Bandgap
- HoNi0.92Sb: 0.15 eV
- Tl3SbS3: 1.8 eV
- Ag5SbS4: 1.6 eV
- InSb2S4Cl: 1.8 eV
- Cs3Sb1.7Bi0.3Cl9: 2.85 eV
- Sn2SbS2I3: 1.5 eV